K0.3MoO3 and La2TiZnO6 have bandgaps of 0.15 and 3.9 eV, respectively. The bandgap in Ba2WO5 amounts to approximately 3.9 eV. GdBi2ClO4 is a semiconductor with a bandgap of 2.34 eV.